Some typical values of the band gap are 0.86 eV for thallium indium telluride (TlInTe2), 1.7 eV for Tl2GeSe3, 1.4 eV for TlS2 and 1.23 eV for TlBiP2Se6.